Gap
- AgInS2 (chalcopyrite): 1.9 eV
- AgScO2: 3.8 eV
- Ag8SiSe6: 0.97 eV
- Ag2ZnGeS4: 2.5 eV